Values from experiment

compound & method & value [nm] \\
\hline
TiAl (P4/mmm): Basal edge a of the four-atom face-centred L1_0 cell (sqrt(2) times the primitive a) of TiAl with 13.5 at.% Zr and 44.7 at.% Al; Zr-free TiAl has 0.4000 nm & experiment & 0.40963 \\
CaF2 (Fm-3m): Wavelength of the longer-wavelength of the two main absorption bands that dilute Pb on Ca sites introduces inside the band gap of CaF2 (an impurity absorption band, tentatively assigned to lead centres, not the host's edge; Pb amount not stated) & experiment & 202 \\
NbCrN (P4/nmm): Lattice constant a after V replaces most of the Nb, down from 0.304 nm in V-free NbCrN. Measured on Z-phase precipitates in steel, whose typical formula is (Cr0.9Fe0.1)(V0.8Nb0.2)N; the V/Nb ratio varies and is not given for the measured particles & experiment & 0.286 \\
SrTiO3 (Pm-3m, powder): Wavelength of the absorption edge of hydrogen-reduced SrTiO3 with 0.2% Ir3+ on the Ti site (not the Sr site), assigned to excitation from the filled in-gap Ir3+ level to the conduction band; red-shifted from about 580 nm before reduction & experiment & 750 \\